Table 4. Band-gap energy of some solids
Material	Eg (eV)
Ni0.3333TiS2	0
PbHg3Ti4O12	2.12
Fe2TiO5	2.2
Ti75Ta25	0
BaTi4O9	3.7
BaTiS3	0.3
Fe10Ti10O35	2.5
Bi2Ti2O7	3.0
Ti2GeC	0
BaLa4Ti4O15	3.85